Consider NaH4C3N3O4, which has a band gap of about 5.06 eV. The band gap in C16H24Cl4CuN2 amounts to 2.53 eV.